BaZnBO3F
Band gap: 5.56 eV

ZnCd4Te5
Band gap: 1.64 eV